formula & method & value [A] \\
\hline
GaAs (F-43m, film): Spacing along [001] between successive Al planes inside the AlAs layers of a (GaAs)28/(AlAs)24 (001) superlattice (28 Ga planes, then 24 Al planes) & experiment & 2.835 \\
Pd (Fm-3m, nanostructure): Mean distance from a Pd atom to its nearest metal neighbours (Pd or Ru) in fcc Pd0.5Ru0.5 nanoparticles; shorter than the 2.740 A measured in pure Pd & experiment & 2.731 \\
LaCrO3 (Pnma, powder): Shorter of the two Cr-(O,N) bond lengths to the equatorial (8-fold) anion site in LaCrO2.72N0.28 at room temperature, averaged over the O and N that share the site at random & experiment & 1.961 \\
FeSe2 (Pnnm, Pnnm setting): Lattice constant c (along [001], the octahedral chain axis, Pnnm setting) of marcasite-type FeSe2 compressed by a quasi-hydrostatic (not uniaxial) pressure of 8.1 GPa at room temperature, down from 3.5859 A at ambient pressure & experiment & 3.5088 \\
Se (R-3m, powder, 295 K): Lattice constant a (hexagonal axes) of beta-Po-type Se at a pressure of 148 GPa, where it coexists with bcc Se & experiment & 3.845 \\
InN (P63mc, film): Mean In-N nearest-neighbour bond length with 3.7% of the In in InN replaced by Ga (uncertainty 0.02 A; 2.15 A in pure InN) & experiment & 2.15 \\
Ba(AsPd)2 (P4/mmm, 295 K): Lattice constant a at room temperature of the I4/mmm (ThCr2Si2-type, two formula units per cell) polymorph of BaPd2As2, the alternative to the P4/mmm form; the value itself, not a difference & experiment & 4.489 \\
SnP (I4mm): Shortest Sn-Sn distance in the layered trigonal (P-3m1) polymorph of SnP & experiment & 3.482 \\